compound & method & unit cell \\
\hline
Cu3H9C4N7 (P21/c, 150 K) & experiment & 11.9 Å³ per atom \\